Measured properties

Measurements on HfS2 (P-3m1) yield a highest zone-centre phonon of 336 cm⁻¹.

By experiment, one obtains for OsO2 (P42/mnm) a highest zone-centre phonon of 726 cm⁻¹.

Measurements on BN (F-43m, zinc blende (cubic)) yield a highest zone-centre phonon of 1056 cm⁻¹.

Measurements on UPt3 (P63/mmc) yield a highest zone-centre phonon of 150 cm⁻¹.

By experiment, one obtains for CO (P213) a highest zone-centre phonon of 2139 cm⁻¹.

Measurements on CaO (Fm-3m) yield a highest zone-centre phonon of 311 cm⁻¹.

By experiment, one obtains for Ge0.83Sn0.17 (Fd-3m) a highest zone-centre phonon of 287 cm⁻¹.

Measurements on KO2 (I4/mmm, powder, 295 K) yield a highest zone-centre phonon of 1145 cm⁻¹.

Measurements on TmVO4 (I41/amd, 77 K) yield a highest zone-centre phonon of 898 cm⁻¹.

Measurements on Ba2MgMoO6 (Fm-3m, powder) yield a highest zone-centre phonon of 779 cm⁻¹.

Measurements on URu2Si2 (I4/mmm, body-centred tetragonal, 300 K) yield a highest zone-centre phonon of 434 cm⁻¹.

Measurements on K2LiSc0.99Cr0.01F6 (Fm-3m, 295 K) yield a highest zone-centre phonon of 527 cm⁻¹.

By experiment, one obtains for Co0.1Bi2Se3 (R-3m, 295 K) a highest zone-centre phonon of 175.5 cm⁻¹.

By experiment, one obtains for Y2SiO5 (C2/c) a highest zone-centre phonon of 970.5 cm⁻¹.

By experiment, one obtains for NiCrO4 (Cmcm, powder) a highest zone-centre phonon of 925 cm⁻¹.

Measurements on CuInS2 (I-42d, film, chalcopyrite, 300 K) yield a highest zone-centre phonon of 324 cm⁻¹.

Measurements on CrN (Fm-3m, film, 300 K) yield a highest zone-centre phonon of 403 cm⁻¹.

By experiment, one obtains for SiC0.995N0.005 (F-43m, 3-layer polytype) a highest zone-centre phonon of 794 cm⁻¹.

Measurements on BaY2NiO5 (Immm, 295 K) yield a highest zone-centre phonon of 759 cm⁻¹.

By experiment, one obtains for GdVO4 (I41/a) a highest zone-centre phonon of 830 cm⁻¹.

By experiment, one obtains for ZnF2 (P42/mnm) a highest zone-centre phonon of 522 cm⁻¹.

By experiment, one obtains for Cd2Re2O7 (Fd-3m, cubic pyrochlore (phase I), 297 K) a highest zone-centre phonon of 678 cm⁻¹.

Measurements on GeTe (R3m, rhombohedral ferroelectric) yield a highest zone-centre phonon of 127 cm⁻¹.

Measurements on BiVO4 (C2/c, 295 K) yield a highest zone-centre phonon of 831 cm⁻¹.

By experiment, one obtains for Cs2NaInCl6 (Fm-3m, powder) a highest zone-centre phonon of 292 cm⁻¹.

Measurements on NaNO3 (R-3c, powder) yield a highest zone-centre phonon of 1384 cm⁻¹.

Measurements on CaF2 (Fm-3m, fluorite, 300 K) yield a highest zone-centre phonon of 323 cm⁻¹.

By experiment, one obtains for C9H5F3MoO3 (P1) a highest zone-centre phonon of 3126 cm⁻¹.

By experiment, one obtains for LiBr (Fm-3m, film, 295 K) a highest zone-centre phonon of 171 cm⁻¹.

By experiment, one obtains for MgTiO3 (R-3, powder, 293 K) a highest zone-centre phonon of 714 cm⁻¹.

Measurements on La2(CN2)3 (C2/c, powder) yield a highest zone-centre phonon of 2029 cm⁻¹.

Measurements on TbInO3 (P63cm, at 20 K, by polarised Raman spectroscopy, on a single crystal) yield a highest zone-centre phonon of 610 cm⁻¹.